| composition | value [at.% Ga], measured |
|---|---|
| Al3Ni2 (P-3m1, 973 K): Approximate solubility limit of Ga replacing Al in Al3Ni2 at 700 °C, as atomic % of all atoms: the Al-rich edge of a two-phase gap that spans about 30 to 50 at.% Ga on the Ni2Al3-Ni2Ga3 line (a solubility, not an enthalpy) | 30 |